| composition | value [at% Cu], experimental |
|---|---|
| SnTe (Fm-3m): Solubility limit of Cu added to Sn-deficient Sn0.972Te (about 1.4 at% cation vacancies), annealed at 820 K; the lattice constant rises almost linearly with Cu up to about this content and then levels off | 2.3 |
| SnTe (Fm-3m): Solubility limit of Cu replacing Sn: the approximate Cu content, as a share of all atoms, at which Cu-rich second phases begin to precipitate from rock-salt Sn1-xCuxTe (x = 0.034) | 1.7 |